Reported measurements

FeGe (P213, cubic B20, 298 K) by measurement -> heat capacity 52 J/(mol K)
FeCO3 (R-3c, powder, calcite type, 298 K) by measurement -> heat capacity 82 J/(mol K)
Mg2SiO4 (Pnma, 298.15 K) by measurement -> heat capacity 118 J/(mol K)
ScTa(PbO3)2 (Fm-3m, polycrystal, 295 K) by measurement -> heat capacity 214 J/(mol K)